Experimental results

Measurements on Fe3O4 (Fd-3m, 5 K) yield a saturation moment per atom of 0.5804 μB.
By experiment, one obtains for Ni0.6Mn0.4Al (Pm-3m, 4 K) a saturation moment per atom of 0.255 μB.
By experiment, one obtains for TbCo1.6Ni0.4B2C (I4/mmm, 2 K) a saturation moment per atom of 1.267 μB.
By experiment, one obtains for NbGaCo2 (Fm-3m, 10 K) a saturation moment per atom of 0.4475 μB.
Measurements on MnCoFeGe (Fm-3m, polycrystal, 3 K) yield a saturation moment per atom of 1.05 μB.
Measurements on Cu2SeO4 (P213, 2 K) yield a saturation moment per atom of 0.1429 μB.
By experiment, one obtains for Co2HfSn (Fm-3m) a saturation moment per atom of 0.3875 μB.
By experiment, one obtains for MnGe0.6 (P63/mcm, film, 45 nm, 2.5 K) a saturation moment per atom of 1.625 μB.